The energy gap of LaMo6Se8 is 0 eV, as it is metallic.

The conduction band of lithium indium selenide lies 2.86 eV above its valence band.

Consider Pb0.97Sn0.03Se, which has an energy gap of approximately 0.24 eV.

What is the energy gap of Cu2HgSnSe4? It is around 0.17 eV.

Sr3Sc2Ag2Se2O5 exhibits an energy gap of 2.4 eV.

The conduction band of silver chromium diselenide (AgCrSe2) lies 0.5 eV above its valence band.